Ta2O5
Band-gap energy: 4.0 eV

Bi12GeO20
Band-gap energy: 3.25 eV

TmCrO3
Band-gap energy: 3.29 eV

LiNiO2
Band-gap energy: 0.4 eV

Ca3Ti2O7
Band-gap energy: 3.94 eV

GdAlO3
Band-gap energy: 7.08 eV